NbBe12 is metallic, so its band gap is 0 eV. Barium manganese arsenide is characterized by a band gap of approximately 0.86 eV. Consider BaZnSnSe4, which has a band gap of 1.88 eV. Barium fluoride is an insulator whose band gap is 10.59 eV. BaCu13 has no band gap: it is a metal. Ba2MgMoO6 is a semiconductor with a band gap of around 2.7 eV.